Measured properties

- NaCl (Fm-3m): Enthalpy to form one Schottky pair (one Na vacancy plus one separate Cl vacancy) in NaCl; positive means energy is absorbed: value (experimental) 2.2 eV
- CdS (P63mc): Low-temperature peak photon energy of the sub-gap emission band from excitons trapped at isolated Te atoms on S sites in CdS (band maximum, not the no-phonon line); dilute Te: value (experimental) 2.1 eV
- GaSb (F-43m): Activation energy (barrier, ±0.1 eV; not a formation energy) for the Sb vacancy in GaSb to anneal out above about 150 K, assigned to a neighbouring Ga atom hopping in to leave a Ga vacancy plus a Ga-on-Sb antisite: value (experimental) 0.6 eV
- KI (Fm-3m, 80 K): Energy of the lower localized-exciton absorption band of iodide ions at the Cl-rich end of KI(1-x)Cl(x) (x near 1, dilute iodide in KCl), at 80 K: value (experimental) 6.69 eV
- SnS2 (P-3m1, CdI2-type layered, 300 K): bowing of direct excitonic transition energy across SnS2-xSex: value (experimental) 0.68 eV
- Mg2Si (Fm-3m): Activation energy (approximate) for lattice diffusion of dilute substitutional Ag in single-crystal Mg2Si, from Ag depth profiles after annealing at 400 to 550 degC; a diffusion barrier, not a substitution energy: value (experimental) 0.97 eV
- AlNi (Pm-3m): Effective formation enthalpy of thermal vacancies in Al-rich B2 Ni47Al53 (positive means it costs energy; +/- 0.25 eV). The length-change method does not resolve the sublattice, so it is not specific to the Al vacancy: value (experimental) 1.5 eV
- SnPd (Pnma, film): Work function of the ion-cleaned surface of a polycrystalline PdSn film (no single face) minus that of the Cu reference in the same study; positive means PdSn's is higher: value (experimental) 0.12 eV
- YVO4 (I41/amd, powder, 300 K): Band gap of LuxY1-xVO4 (Lu on the Y site, x = 0 to 1) from the onset of the luminescence excitation spectrum: 3.5-3.6 eV across the series (the value is the lower end of this range), with no noticeable shift as Lu replaces Y: value (experimental) 3.5 eV
- CdTe (F-43m): Photon energy at the maximum of the near-midgap emission band in Sn-doped CdTe, assigned to conduction-band electrons recombining with holes bound at the neutral Sn-on-Cd defect (an optical transition energy, not a thermal level): value (experimental) 0.76 eV
- Al2O3 (R-3c): Peak photon energy of the optical absorption band inside the gap of corundum ascribed to the charged oxygen interstitial (an O2- superoxide dumbbell on one oxygen site), at room temperature: value (experimental) 5.6 eV
- Fe (Im-3m): Formation enthalpy of one Fe monovacancy in paramagnetic bcc iron, above the Curie point (positive: energy cost of creating the vacancy), ±0.10 eV: value (experimental) 1.79 eV